Experimental results

compound & method & value [deg] \\
\hline
GaN (F-43m, film): X-ray (002) Bragg angle 2-theta (wavelength 1.540597 A) of zinc-blende GaN doped with about 1.5e19 cm-3 carbon (0.03% of N sites); undoped films of like thickness give 39.921 and 39.924 deg, so the out-of-plane lattice constant shows no measurable change & experiment & 39.921 \\